Measurements on LiB3O5 (Pna21, at 1045 nm, least principal value) yield a refractive index of 1.5651.
Measurements on Li1.82Be1.18Si0.94Mg0.014Na0.009Ca0.006Al0.006O4 (Pc, at 589 nm, greatest principal value) yield a refractive index of 1.638.
By experiment, one obtains for CaZrSi2O7 (C2, at 589 nm, greatest principal value) a refractive index of 1.738.
Measurements on Si(Bi3O5)4 (I23) yield a refractive index of 2.54.
Measurements on RbNiCl3 (P63/mmc, at 589 nm, along c) yield a refractive index of 1.796.
By experiment, one obtains for Ca3MgSi2O8 (P21/c, at 589 nm, greatest principal value) a refractive index of 1.723.
By experiment, one obtains for BaTiSe3 (P31c, in the basal plane) a refractive index of 3.2.
By experiment, one obtains for ZnSe (F-43m, polycrystal, at 2000 nm, 293 K) a refractive index of 2.4462.
Measurements on GaS (P63/mmc, at 570 nm, beta, hexagonal layered, in the basal plane, 300 K) yield a refractive index of 2.79.
Measurements on GaAs (F-43m, at 1127 nm, 295 K) yield a refractive index of 3.455.
Measurements on TiO2 (P42/mnm, at 589 nm, in the basal plane) yield a refractive index of 2.61.
Measurements on Mg7Si3O12F2 (Pnma, powder, at 589 nm, middle principal value) yield a refractive index of 1.606.
Measurements on SiC (P63mc, along c) yield a refractive index of 2.6161.
By experiment, one obtains for Ca3(PO4)2 (R-3m, at 589 nm, along c) a refractive index of 1.706.
By experiment, one obtains for LiNbO3 (R3c, along c) a refractive index of 2.203.
By experiment, one obtains for CuF2H4O2 (C2/m, powder, at 589 nm, middle principal value) a refractive index of 1.522.
Measurements on MgMoO4 (C2/m, powder, at 589 nm, least principal value) yield a refractive index of 1.82.
Measurements on AgNO3 (Pbca, powder, at 589 nm, least principal value) yield a refractive index of 1.731.
By experiment, one obtains for Rb2TeCl6 (Fm-3m, powder, at 589 nm) a refractive index of 1.867.
By experiment, one obtains for CdSb (Pbca, at 3000 nm, least principal value) a refractive index of 4.5.
Measurements on Sc0.98Y0.02PO4 (I41/amd, at 589 nm, in the basal plane) yield a refractive index of 1.79.
By experiment, one obtains for Li2B4O7 (I41cd, at 633 nm, in the basal plane) a refractive index of 1.6088.
By experiment, one obtains for Cu2ZnGeS4 (I-4, at 886 nm) a refractive index of 2.65.
By experiment, one obtains for SiO2 (P3221, at 589 nm, along c) a refractive index of 1.553.